How wide is the energy gap in CuNbN2? It's approximately 1.3 eV. ZnGa2GeN4 has a 3.02 eV energy gap. C8H6Cl2N2 is known to have an energy gap of around 3.8 eV. The valence and conduction bands of Zn3WN4 are separated by about 4.0 eV.